Reported measurements

formula & method & value [muB per Ni] \\
\hline
LaCoO3 (R-3c, 1.8 K): Approximate magnetic moment added per Ni atom with 1% of the Co replaced by Ni, at 1.8 K and 7 T, the undoped crystal's magnetization subtracted (includes moments induced on neighbouring Co) & experiment & 6 \\